Another example is ytterbium niobate (YbNbO4), with a band gap of approximately 4.9 eV.

Nb0.6Ru0.4 has a band gap of 0 eV. It is a metal.

Nb5Ga3 has a band gap of 0 eV. It is a metal.

E_g(triniobium octachloride) = 1.12 eV.